lutetium disilicate
Bandgap: 7.15 eV

LuGa3
Bandgap: 0 eV

LuOs3B2
Bandgap: 0 eV

lutetium triiodide
Bandgap: 4.2 eV

Lu2EuSe4
Bandgap: 1.7 eV

Lu2SO2
Bandgap: 4.48 eV